Cobalt digermanide (CoGe2) is a metallic conductor, and has no band gap.

Co3Si is a metal ($E_g$ = 0 eV).

The band gap of KBa2SnS4Cl (2.3 eV) is narrower than that of BaBiClO2 (3.71 eV).

Cs4CuSb2Cl12 has a band gap of 1.0 eV.

Potassium perchlorate ($E_g$ = 6.0 eV) is an insulator.

Cesium hexachlorohafnate (Cs2HfCl6) is an insulator. Its band gap is 5.6 eV.

Lithium chloride (LiCl) exhibits a band gap of 9.4 eV.

CsPbBr1.2Cl1.8 is characterized by a band gap of about 2.65 eV.

What is the band gap of Pb4SCl6? It is 2.5 eV.